For CoSn3, the energy gap is zero. The valence and conduction bands of cobalt diphosphide are separated by approximately 0.34 eV. BaCo2Al9 is metallic, so its energy gap is 0 eV. FeCo has no energy gap: it is a metal. CoGeY has no energy gap: it is a metal. SrCo2Al9 is metallic, so its energy gap is 0 eV. Cobalt monogermanide is a metal (E_g = 0 eV). Cobalt orthogermanate (Co2GeO4) has an energy gap of around 3.16 eV. Bismuth cobaltite is characterized by an energy gap of 1.7 eV. CoBi is metallic, so its energy gap is 0 eV.